| Material | $E_g$ (eV) |
|---|---|
| molybdenum digermanide | 0 |
| Na8Eu2(Ge2S6)2 | 2.15 |
| Cu2GeS0.6Se2.4 | 1.07 |
| BGO | 4.1 |
| Si0.046Ge0.945Sn0.009 | 0.7 |
| Ag8GeTe6 | 0.43 |